| Material | Eg (eV) |
|---|---|
| EuGePt | 0 |
| Eu₂MnGe₂S₆O | 2.34 |
| Lu₂EuSe₄ | 1.7 |
| CsEuCl₃ | 2.91 |
| EuGa₂Te₄ | 1.1 |
| Eu | 0 |
| CsEuAsS₃ | 2.0 |
| Na₈Eu₂(Ge₂S₆)₂ | 2.15 |
| EuS | 1.65 |
| Ga0.999Eu0.001N | 3.39 |